Laboratory data

KF (Fm-3m, at 298 K) by measurement -> longitudinal speed of sound 4.64 km/s
CoCu2SnS2Se2 (I-42m, 97% dense, 295 K) by measurement -> longitudinal speed of sound 4.314 km/s
GeTe (R3m, polycrystal, 300 K) by measurement -> longitudinal speed of sound 2.98 km/s
Na0.91Ca0.09Al1.09Si2.91O8 (P-1) by measurement -> longitudinal speed of sound 6.06 km/s
CrAgSe2 (R3m, 295 K) by measurement -> longitudinal speed of sound 3.651 km/s
YbAl3 (Pm-3m, polycrystal, 295 K) by measurement -> longitudinal speed of sound 5.88 km/s
CaSO4 (Cmcm, 295 K) by measurement -> longitudinal speed of sound 5.631 km/s
Ru (P63/mmc) by measurement -> longitudinal speed of sound 6.75 km/s